CuAlCl4 (E_g = 4.39 eV) is a wide-gap material.

How wide is the band gap in Sr3Al2O6? It's 6.3 eV.

Mg3Al2Si3O12 is an insulator whose band gap is 8.7 eV.

The band gap in Ba2AlSbS5 amounts to 2.57 eV.

Pd2ZrAl has a band gap of 0 eV. It is a metal.

The band gap of Al2CdSe4 is approximately 2.95 eV.

CuAlBr4 is a wide-gap material whose band gap is around 4.39 eV.

Al0.8Ga0.2Sb is characterized by a band gap of 1.49 eV.

MnAl6 is a metal, with no band gap.

URuAl has a band gap of 0 eV. It is a metal.